Band gap
- CePtSi2: 0 eV
- Ce2IrIn8: 0 eV